Experimental results

compound, source, unit cell
BaLuFeCuO5 (P4mm), measured, "a = 3.853 Å, c = 7.636 Å"
"Ti3ZnC2 (P63/mmc, powder)", measured, "a = 3.094 Å, c = 18.721 Å"
"Sc2Mo3Si4 (Pnma, 295 K)", measured, "a = 6.518 Å, b = 12.614 Å, c = 6.763 Å"
"TiClO (Pmmn, powder, 295 K)", measured, a = 3.354 Å
CsAsSe2 (Pbca), measured, "a = 6.755 Å, b = 9.689 Å, c = 16.645 Å, 34.04 Å³ per atom"
"C5H5ON3 (P21/c, 100 K)", measured, 9.77 Å³ per atom
HoTe3 (Cmcm), measured, b = 25.36 Å
NaAlSe2 (C2/c), measured, 24.88 Å³ per atom
Fe4As2O11 (P-1), measured, 11.08 Å³ per atom
"BAs (F-43m, powder, 300 K)", measured, a = 4.779 Å
Mn (P4132), measured, "a = 6.315 Å, 12.59 Å³ per atom"
"Ba2Y2Mn4O11.08 (Cmmm, 298 K)", measured, "a = 8.159 Å, b = 15.271 Å, c = 3.771 Å"
"ZnH8C12N2O4 (P43212, 198 K)", measured, "a = 7.709 Å, c = 20.327 Å, 11.19 Å³ per atom"
"H7C6INCl (Pca21, 123 K)", measured, "a = 9.835 Å, b = 10.755 Å, c = 8.28 Å, 13.69 Å³ per atom"
"Li (Fm-3m, 77 K)", measured, "a = 4.41 Å, 21.44 Å³ per atom"
"Sr3B6H2O13 (P-1, 298 K)", measured, 10.44 Å³ per atom